Band gap
- PdAuScAl: 0 eV
- Zr3Au: 0 eV
- CaLiAu: 0 eV
- SrAuSi3: 0 eV